Table 3. Band-gap energy of some solids
Material	Eg (eV)
LuB₂C₂	0
Ge₁₃Lu₃Ru₄	0
La₃LuSe₆	1.26
LuFeO₃	2.06
LuMnO₃	1.1
Cs2NaLu0.995Ce0.005Br6	6.46